Table 6. Gap of some solids
Material	Eg (eV)
K7TaAs4	1.8
Zn3Ta2O8	4.5
TaV2	0
Tl3TaS4	2.6